Laboratory data

compound & method & value [muB per Cr ion] \\
\hline
Cr2S3 (R-3, powder, 5 K): Net spontaneous magnetisation per Cr ion at 5 K of Cr-rich (sulfur-deficient) Cr2S2.92, equivalent to about 0.055 excess Cr per Cr2S3 formula unit; the value itself, not a change from stoichiometric Cr2S3, and not the local Cr moment & experiment & 0.013 \\